Reported measurements

In the laboratory, MoCl3 (C2/m, powder, 300 K) shows a unit cell of a = 6.11 Å, b = 9.78 Å, c = 6.31 Å. According to lab measurements, Ba3Lu4O9 (R3) has a unit cell of a = 6.03 Å, c = 24.75 Å, 16.2 Å³ per atom. According to lab measurements, TmMn6GaGe5 (P6/mmm) has a unit cell of a = 5.18 Å, c = 8.16 Å. According to lab measurements, SrWO4 (I41/a, powder) has a unit cell of c = 11.93 Å.